compound	value (measured) [GPa/K]
CaMg(CO3)2 (R-3, powder): Mean thermal pressure coefficient of compressed dolomite (volume thermal expansion coefficient times isothermal bulk modulus; uncertainty 0.0002), averaged over data up to about 7 GPa between 298 and 1073 K. Positive means that pressure rises on heating at constant volume	0.0032
ZnO (Fm-3m, powder): Temperature derivative of the isothermal bulk modulus, (dB/dT)_P, of rock-salt ZnO, which equals B^2 times the pressure derivative of the volume thermal expansion coefficient; negative means that pressure lowers the expansion. Uncertainty 0.010 GPa/K. From the authors' favoured Birch-Murnaghan fit to P-V-T data at about 3-10 GPa and 300-1273 K, with the zero-pressure expansion held constant in temperature (B0 = 191 GPa, B' fixed at 3.54)	-0.048